La3Ge2S8I
Energy gap: 3.1 eV

palladium disulfide
Energy gap: 0.7 eV

SnS1.7Se0.3
Energy gap: 1.87 eV

cerium fluorosulfide
Energy gap: 2.08 eV

KYbSiS4
Energy gap: 2.34 eV

MgY6Si2S14
Energy gap: 2.26 eV